Ba₃Sc₂Ag₂Se₂O₅ is characterized by a band gap of about 2.58 eV. Al0.9In1.1Se3 has a band gap of approximately 2.3 eV. How wide is the band gap in Bi₂Te₂Se? It's 0.3 eV. With a band gap of around 0.88 eV, Cu₃YSe₃ is a semiconductor.